It takes 0.84 eV to lift an electron across the forbidden gap of CdTl2Se4.

The valence and conduction bands of Cd4HgTe5 are separated by 1.05 eV.